CaS is a wide-gap material with a gap of 4.4 eV. CaIrO₃ is a narrow-gap material. Its gap is about 0.34 eV.